Band gap
- V6C5: 0 eV
- C16H22Br6F2N2Sn: 2.58 eV